Another example is Pb2.2Sn0.8O4, with a band gap of 2.5 eV.

With a band gap of around 0.65 eV, VO2 is a semiconductor.

KSr4B3O9 ($E_g$ = 3.91 eV) is a wide-gap material.

How wide is the band gap in Sr2MgSi2O7? It's approximately 7.0 eV.

YFeO3 possesses a band gap of 2.6 eV.

The band gap in Na2HC3N3O3 amounts to about 5.06 eV.